It takes 3.3 eV to lift an electron across the gap of GaInO3. Sr2CaTeO6 is a wide-gap material. Its gap is 3.75 eV. Eg(TmVO4) = 3.7 eV. LiBi4Nb3O14 has a 3.0 eV gap. Lu3Ga5O12 is characterized by a gap of about 5.53 eV. CsHf0.5W1.5O6 is characterized by a gap of approximately 3.5 eV.